Values from experiment

Experiment gives Y8Te3 (C2/m, powder, 296 K) a unit cell of a = 31.153 Å, b = 4.07 Å, c = 24.375 Å. Experiment gives MgHN (P6/m, 300 K) a unit cell of a = 11.58 Å, c = 3.681 Å, 11.87 Å³ per atom.